How wide is the band gap in CsZnAgS2? It's approximately 2.12 eV. How wide is the band gap in AgIn5S8? It's 1.8 eV. LaAg is a metal, with no band gap. Another example is AISe, with a band gap of around 1.23 eV.